Some typical values of the band gap are 2.1 eV for cuprous oxide, 1.47 eV for Cu2ZnSiTe4, 0.95 eV for ZnCu1.6Ag0.4SnSe4, 1.5 eV for CaCuO2, 0.9 eV for CuGe2P3 and 2.61 eV for Cu1.1Al0.9Se1.9.